Consider CuGa3S5, which has a band gap of 2.4 eV.

LiGa2Ir has no band gap: it is a metal.